CeClO is characterized by an energy gap of around 3.05 eV. Take the energy gap of Bi₂ClIO₂ to be approximately 1.86 eV. Hg₃Te₂Cl₂ has a 2.63 eV energy gap. Take the energy gap of Pb₅(VO₄)₃Cl to be 2.99 eV.